| Compound | Bandgap (eV) |
|---|---|
| CsNbWO₆ | 3.5 |
| Cs(SbS₂)₂ | 2.05 |